Table 8. Energy gap of some solids
Material	E_g (eV)
zirconium(II) iodide (ZrI2)	0.1
barium zirconium trisulfide (BaZrS3)	1.81